| Material | Eg (eV) |
|---|---|
| Bi3Rh | 0 |
| LiGa2Rh | 0 |
| NbPRh | 0 |
| RhZr2 | 0 |